Li₄CdGe₂S₇ has a bandgap of 3.6 eV. It takes approximately 3.54 eV to lift an electron across the bandgap of LiBa₂GaS₄. Lithium hexathiohypodiphosphate (Li₄P₂S₆) is known to have a bandgap of 3.74 eV. With a bandgap of about 1.0 eV, Li₃Sb (hexagonal) is a semiconductor.